It takes 3.84 eV to lift an electron across the energy gap of Sr₂TaInO₆.

CuInTe₂ is a semiconductor with an energy gap of 0.95 eV.

Take the energy gap of Ga0.938In0.062As0.059Sb0.941 to be 0.64 eV.

InPb is a metal, with no energy gap.